EuZn₂Sb₂ is a narrow-gap material whose band gap is 0.45 eV. What is the band gap of CeZn₃P₃? It is 0.37 eV. ZnCd₃O₄ is a semiconductor. Its band gap is around 2.8 eV. ZnCd₄Te₅ exhibits a band gap of 1.64 eV. ZnGeAs₂'s band gap is 1.15 eV. E_g(ZnCu1.6Ag0.4SnSe4) = 0.95 eV.